For Pd3Sn2, the bandgap is zero. The bandgap of PdSSe is around 0.65 eV. The bandgap of La3Pd4Si4 is 0 eV, as it is metallic. GdPdBi is characterized by a bandgap of 0.08 eV.